Hg4BiSe2Cl5 possesses a gap of approximately 2.53 eV. Cs3Bi1.2Sb0.8Br9 is known to have a gap of approximately 2.47 eV. For Bi2ZnOB2O6, the gap is 3.03 eV. For Bi6Tl3, the gap is zero.